The conduction band of GaP0.5As0.5 lies approximately 2.03 eV above its valence band.

What is the band gap of FeGe? It has none, as it is a metal.

KFe2As2 has a band gap of 0 eV. It is a metal.

LaFe4P12 is a metallic conductor, and has no band gap.